Li₂HgSnSe₄'s band gap is 1.93 eV. Consider LiMgP0.83V0.17O4, which has a band gap of 3.9 eV. Li₂WO₄ is a wide-gap material whose band gap is approximately 4.1 eV. Li₃PO₄ has a wider band gap (8.0 eV) than Li₂SrTa₂O₇ (3.9 eV). Li0.2Na0.8AsSe2 is a semiconductor. Its band gap is 1.57 eV.